Experimental results

compound	value (measured) [× 10⁻¹¹ per Pa]
Si (Fd-3m, 295 K): piezoresistance coefficient π11 (relative change of the resistivity along [100] per unit of tensile stress along [100]; positive means that it rises) of lightly doped p-type silicon, at room temperature	6.6